V3B2 is a metal, with no bandgap.

What is the bandgap of V3Pb? It has none, as it is a metal.

Another example is FeVO4, with a bandgap of 2.1 eV.

V3N has no bandgap: it is a metal.

With a bandgap of 3.65 eV, Lu0.5Nd0.5VO4 is a wide-gap material.

How wide is the bandgap in SrNb2V2O11? It's approximately 2.01 eV.

Ti0.9688V0.0312O2 (Eg = 3.22 eV) is a wide-gap material.

Ga5V2 is a metal (Eg = 0 eV).

Tl3VS4 (Eg = 1.8 eV) is a semiconductor.

HfV2 has no bandgap: it is a metal.